{"formula": "C8H7CdFO6 (P-1, 294 K)", "source": "measured", "unit cell": "10.26 Å³ per atom"}
{"formula": "Sn0.9Mg0.1O2 (P42/mnm)", "source": "measured", "unit cell": "a = 4.726 Å"}
{"formula": "Cr0.6Fe1.4O3 (R-3c)", "source": "measured", "unit cell": "a = 5.022 Å, c = 13.66 Å"}
{"formula": "ErFeO3 (Pnma, powder, 295 K)", "source": "measured", "unit cell": "a = 5.593 Å, b = 7.602 Å, c = 5.269 Å"}
{"formula": "Nb3Au (Pm-3n)", "source": "measured", "unit cell": "a = 5.198 Å, 17.56 Å³ per atom"}
{"formula": "HfAu0.84Al1.16 (P63/mmc, MgZn2-type Laves phase)", "source": "measured", "unit cell": "a = 5.299 Å, c = 8.5 Å"}
{"formula": "BaBiClO2 (Cmcm)", "source": "measured", "unit cell": "a = 5.88 Å, b = 12.945 Å, c = 5.677 Å"}
{"formula": "C2H5O3N4 (P-1, 150 K)", "source": "measured", "unit cell": "9.00 Å³ per atom"}
{"formula": "Lu2O3 (Ia-3)", "source": "measured", "unit cell": "a = 10.396 Å, 14.04 Å³ per atom"}
{"formula": "Mg2P0.72Ir5B2 (P4/mbm)", "source": "measured", "unit cell": "a = 9.286 Å, c = 2.9 Å"}
{"formula": "BaMnGaF7 (C2/c)", "source": "measured", "unit cell": "c = 14.688 Å"}
{"formula": "La2Mn3Cu9P7 (P-6, 173 K)", "source": "measured", "unit cell": "a = 9.644 Å, c = 3.903 Å, 14.97 Å³ per atom"}
{"formula": "Mn3Cu0.85Rh0.15N0.92 (Pm-3m, 295 K)", "source": "measured", "unit cell": "a = 3.915 Å"}
{"formula": "U(SO4)2 (Pbca)", "source": "measured", "unit cell": "a = 9.401 Å, b = 8.981 Å, c = 13.491 Å"}
{"formula": "VB2 (P6/mmm, powder, 300 K)", "source": "measured", "unit cell": "a = 2.997 Å, c = 3.056 Å"}
{"formula": "Zr0.753Hf0.247SiO4 (I41/amd)", "source": "measured", "unit cell": "a = 6.595 Å, c = 5.976 Å"}
{"formula": "C8H20NiO8 (P-1, 293 K)", "source": "measured", "unit cell": "8.35 Å³ per atom"}
{"formula": "AgFeO2 (P63/mmc)", "source": "measured", "unit cell": "a = 3.039 Å, c = 12.395 Å"}
{"formula": "C26H12Br4FeO2S12 (C2/c, 296 K)", "source": "measured", "unit cell": "15.47 Å³ per atom"}
{"formula": "Ca3B6Rh8 (Fmmm)", "source": "measured", "unit cell": "a = 5.5 Å, b = 9.698 Å, c = 17.047 Å, 13.37 Å³ per atom"}
{"formula": "AgH3C2N4 (C2/c, 296 K)", "source": "measured", "unit cell": "10.69 Å³ per atom"}
{"formula": "La0.36Sm0.40Dy0.36Er0.36Y0.52O3 (C2/m, powder, B-type monoclinic (Sm2O3-type), 300 K)", "source": "measured", "unit cell": "a = 14.139 Å, b = 3.562 Å, c = 8.758 Å"}
{"formula": "HgAgF4 (I4/mcm, powder)", "source": "measured", "unit cell": "a = 5.52 Å"}
{"formula": "Sm5Si3O13 (P63/m)", "source": "measured", "unit cell": "a = 9.496 Å, c = 7.036 Å, 13.08 Å³ per atom"}
{"formula": "AgH4C2S2N3 (P21/c)", "source": "measured", "unit cell": "b = 23.86 Å"}
{"formula": "Pd0.85056Ag0.14944 (Fm-3m, film)", "source": "measured", "unit cell": "a = 3.926 Å"}
{"formula": "TiC (Fm-3m)", "source": "measured", "unit cell": "a = 4.327 Å"}
{"formula": "MnSb2O6 (P321, powder, trigonal chiral layered, hexagonal setting)", "source": "measured", "unit cell": "a = 8.803 Å, c = 4.727 Å"}
{"formula": "CrPb2O5 (C2/m, 293 K)", "source": "measured", "unit cell": "16.27 Å³ per atom"}
{"formula": "K3B6BrO10 (R3m, 296 K)", "source": "measured", "unit cell": "a = 10.125 Å, c = 8.869 Å, 13.12 Å³ per atom"}
{"formula": "EuC2 (C2/c, 298 K)", "source": "measured", "unit cell": "18.70 Å³ per atom"}
{"formula": "La2Ti3ZnO10 (I4/mmm)", "source": "measured", "unit cell": "a = 3.813 Å, c = 27.513 Å"}